Table 3. Bandgap of some solids
Material	E_g (eV)
BaCdGeSe4	1.77
Ge0.914Sn0.086	0.59
BaGa2GeSe6	2.22
Mn2As4H32S16N8	2.31
CH4N2O	6.18
SiH0.8O0.1Cl0.1	2.53
H2	15.0
AlH3	3.72
C18H14N2O2S2	2.46
C26H16	1.4